Sc6OsTe2 has a band gap of 0 eV. It is a metal.

What is the band gap of TiOsP? It has none, as it is a metal.

OsAsS is a semiconductor with a band gap of approximately 1.3 eV.

OsZr is metallic, so its band gap is 0 eV.

Os2Nb has no band gap: it is a metal.

The conduction band of OsAs2 lies 0.9 eV above its valence band.